LaRh3Si2
Band gap: 0 eV

lanthanum sesquitelluride (La2Te3)
Band gap: 1.4 eV

LaBiSSeO
Band gap: 0.5 eV

LaPt2Si2
Band gap: 0 eV

La3Rh4Pb13
Band gap: 0 eV

LaAl2Ge2
Band gap: 0 eV